formula, source, value [meV/%]
"WSe2 (P63/mmc, few layer, 2 layers, AB-stacked 2H bilayer): rate of change of indirect PL gap with uniaxial tensile strain (substrate Poisson effect included)", experimental, 11.14
"ZrSe3 (P21/m): Shift of the A exciton (lowest direct transition, near 1.75 eV, not the indirect gap) per 1% uniaxial tensile strain along the b axis [010], in a 14.5 nm flake; positive is a blueshift", experimental, 75.7
"WSe2 (P63/mmc, film, 1 layer): Shift of the A exciton energy of monolayer WSe2 per 1% of in-plane biaxial strain (tensile positive, so compression raises the energy); measured in compression from 0 to about -1.2%, with strain taken as the substrate's deformation", experimental, -120
"WS2 (P63/mmc, nanostructure, 2 layers): Shift of the direct A exciton absorption peak of bilayer WS2 per 1% of in-plane uniaxial tensile strain, applied through the substrate; in-plane crystal direction not stated. Negative means a redshift under tension (uncertainty 2 meV/%)", experimental, -70
"Mo0.91W0.09Te2 (P63/mmc, monolayer, 2H, 300 K): optical gap shift per % uniaxial tensile strain, 1L", experimental, -30
"MoTe2 (P63/mmc, monolayer, 2H, 300 K): optical gap shift per % uniaxial tensile strain, 1L", experimental, -33
"GaAs (F-43m, zinc blende, 40 K): red shift of PL peak energy per percent Bi, at higher excitation intensity (localized states filled)", experimental, 87
"InSe (R3m, few layer, 5 nm, rhombohedral gamma): magnitude of direct gap decrease per % in-plane uniaxial tensile strain", experimental, 154